Gap
- I: 1.3 eV
- CsI: 6.2 eV
- BiI: 0.14 eV
- BiSeI: 1.32 eV
- Pb0.1Cd0.9I2: 2.96 eV
- VI3: 0.7 eV